LaNi12B6
Band-gap energy: 0 eV

Sr2Mg(BO3)2
Band-gap energy: 7.21 eV

NH4Zn2BO3Cl2
Band-gap energy: 6.53 eV

InBO3
Band-gap energy: 5.3 eV

Zn2BHO4
Band-gap energy: 5.33 eV

B2O3
Band-gap energy: 9.0 eV